HgBi2S4 has a 1.41 eV bandgap.

Another example is Na0.5Bi2.5Nb2O9, with a bandgap of 3.46 eV.

UBi2 is a metal, with no bandgap.

Cs3Bi2Br4.48Cl4.52 possesses a bandgap of 2.78 eV.

Take the bandgap of Bi2O2NCN to be around 1.8 eV.

The conduction band of BiSCl lies 1.89 eV above its valence band.

The bandgap in KBiS2 (alloy) amounts to approximately 1.23 eV.

The accepted value for the bandgap of Bi2O3 (α) is around 2.85 eV.

Bi2ZnOB2O6 is characterized by a bandgap of around 3.03 eV.

The accepted value for the bandgap of Eu(MgBi)2 is about 0.3 eV.